Some typical values of the gap are 2.9 eV for Zn2In2O5, 2.85 eV for SmHfO2N, 7.52 eV for BaAlBO3F2 and 5.6 eV for LaLuO3.